With a band gap of approximately 1.53 eV, Cd0.99Be0.01Te is a semiconductor. For Cd2GaAgS4, E_g = 2.28 eV. For Zn0.33Cd0.67Se, E_g = 1.99 eV. CsAgCdS2's band gap is 2.42 eV. The valence and conduction bands of MnCdTe2 are separated by 2.1 eV. Cadmium oxide is characterized by a band gap of about 0.84 eV. Elemental cadmium has no band gap: it is a metal. What is the band gap of K2Au4CdS4? It is 2.79 eV. SrCdSiS4 is characterized by a band gap of about 3.61 eV. Cadmium diphosphide (CdP2) is a semiconductor with a band gap of 2.02 eV.